In the laboratory, YTe3 (Cmcm, in the charge-density-wave state, from the low-temperature heat capacity, on a single crystal) shows a Debye temperature of 184 K.
According to lab measurements, AlNi3 (Pm-3m, elastic) has a Debye temperature of 462 K.